Table 9. Band gap of some solids
Material	$E_g$ (eV)
La2TiZnO6	3.9
erbium manganite (ErMnO3)	1.6
Zr2.86N3.52O0.48	1.75
samarium niobate	4.95
BaAlBO3F2	7.52
zinc oxide	3.35
Sr2ZnMoO6	2.7
Tm(IO3)3	4.1
LuFe2O4	0.5
Ba0.4Sr0.6Nb2O6	3.35